Band gap
- VB2: 0 eV
- MgB7: 1.9 eV
- B4Ir4Tm: 0 eV
- LaRh3B: 0 eV